Band gap
- Ho(FeGe)₂: 0 eV
- KFe₂As₂: 0 eV